Table 8. Forbidden gap of some solids
Material	Eg (eV)
calcium difluoride (CaF2)	12.0
calcium pyrovanadate (Ca2V2O7)	2.67